composition & method & value [mJ/m2] \\
\hline
CoNiCr (Fm-3m, fcc solid solution): experimental stacking fault energy quoted from earlier work & experiment & 22 \\